| Material | Band gap (eV) |
|---|---|
| RbLaTa2O7 | 3.88 |
| (Al0.17Ga0.83)2O3 | 4.98 |
| BaNbO(IO3)5 | 3.64 |
| Cs2O | 2.0 |
| CsZn0.25W1.75O6 | 3.5 |
| Ag2WO4 | 3.21 |